Band gap
- Cs2WO1.3Cl4.7: 1.35 eV
- Bi₄MoWO₁₂: 2.59 eV
- AgIn(WO₄)₂: 3.12 eV
- CsAl0.33W1.67O6: 3.5 eV
- Sr₂MgWO₆: 3.6 eV
- CuWO₄: 2.3 eV